Measured properties

Measurements on CsHg(NO2)3 (R3, powder) yield a unit cell of a = 7.83 Å. By experiment, one obtains for HfSe2Cl12 (Fdd2) a unit cell of a = 11.629 Å, b = 12.85 Å, c = 21.782 Å, 27.13 Å³ per atom. By experiment, one obtains for FeH8C4S4N6 (P-1) a unit cell of 12.51 Å³ per atom. By experiment, one obtains for MgCO3 (R-3c, powder, calcite type, hexagonal setting, 300 K) a unit cell of a = 4.635 Å, c = 15.034 Å. By experiment, one obtains for ZrNi2Ga (Fm-3m, powder, cubic L2_1 Heusler) a unit cell of a = 6.098 Å. Measurements on TiFe2Sn (Fm-3m) yield a unit cell of a = 6.068 Å, 13.96 Å³ per atom. By experiment, one obtains for Sb2H4AuF16 (P-1) a unit cell of 12.93 Å³ per atom. By experiment, one obtains for PbO2 (P42/mnm, powder) a unit cell of a = 4.958 Å, c = 3.388 Å. Measurements on Li2SO4 (P21/c) yield a unit cell of 11.70 Å³ per atom. Measurements on ErSeF (Pnma) yield a unit cell of a = 9.902 Å, b = 4.095 Å, c = 18.7 Å, 21.06 Å³ per atom. Measurements on GdRhIn2 (Cmcm) yield a unit cell of a = 4.35 Å, b = 10.133 Å, c = 7.836 Å. Measurements on SrCrO4 (P21/c) yield a unit cell of b = 7.375 Å. Measurements on MoS2 (P63/mmc, 2H) yield a unit cell of a = 3.15 Å, c = 12.3 Å. By experiment, one obtains for CdBiS2Br (C2/m, 293.15 K) a unit cell of b = 4.012 Å. By experiment, one obtains for Ge0.6Sn0.4Bi6Te10 (R-3m, 300 K) a unit cell of a = 4.368 Å, c = 102.128 Å. By experiment, one obtains for YbNi4Cd (F-43m, 295 K) a unit cell of a = 6.975 Å. Measurements on La2C3 (I-43d) yield a unit cell of a = 8.817 Å, 17.14 Å³ per atom. Measurements on Li2GeEuS4 (I-42m) yield a unit cell of a = 6.545 Å, c = 7.696 Å. Measurements on KAs4IO6 (P6/mmm) yield a unit cell of a = 5.27 Å, c = 9.157 Å, 18.35 Å³ per atom. By experiment, one obtains for V1.10Se0.42Te1.58 (P-3m1) a unit cell of a = 3.633 Å, c = 6.365 Å. Measurements on ErRhIn5 (P4/mmm) yield a unit cell of a = 4.585 Å, c = 7.377 Å. Measurements on B13C2 (R-3m) yield a unit cell of c = 12.066 Å. Measurements on InSn2Br5 (I4/mcm) yield a unit cell of a = 8.285 Å, c = 14.438 Å. By experiment, one obtains for ZnFe4NiO8 (Fd-3m) a unit cell of a = 8.42 Å.